Laboratory data

Q: What unit cell has been measured for KInTe2 (I4/mcm)?
A: a = 8.52 Å, c = 7.39 Å.

Task: give the experimental result for Rb2NaFeF6 (Fm-3m, 293 K).
Answer: unit cell a = 8.462 Å, 15.15 Å³ per atom

Task: give the experimental result for ErInPd2 (Fm-3m).
Answer: unit cell a = 6.68 Å, 18.63 Å³ per atom

Task: give the experimental result for ZrSiO4 (I41/amd, zircon, tetragonal).
Answer: unit cell a = 6.604 Å